Some typical values of the band gap are 1.08 eV for Tl₂Sn(AsSe₃)₂, 0.6 eV for AgBiSe₂, 0.6 eV for AuSe, 2.53 eV for LaFS0.81Se0.19, 2.2 eV for KSmGeSe₄ and 1.22 eV for CuIn2Se3.5.